The bandgap of CsAu(IO3)4 is approximately 2.6 eV.

What is the bandgap of Cs2SnI0.43Cl5.57? It is approximately 3.32 eV.